Values from experiment

Experiment gives Sr2NiO3F (I4/mmm) a unit cell of a = 3.79 Å, c = 13.14 Å. Experiment gives Pr2Fe14B (P42/mnm) a unit cell of a = 8.78 Å, c = 12.22 Å, 13.8 Å³ per atom. Experiments find that SrMn0.9Cu0.1Sb2 (Pnma, doped, orthorhombic Pnma) has a unit cell of a = 23.14 Å, b = 4.36 Å, c = 4.44 Å. Experiment gives C24H20BCs (I-42m, 295 K) a unit cell of a = 11.28 Å, c = 8.42 Å, 11.7 Å³ per atom.